It takes around 0.64 eV to lift an electron across the band gap of SnSe0.7Te0.3.

With a band gap of around 1.0 eV, IrSe2 is a semiconductor.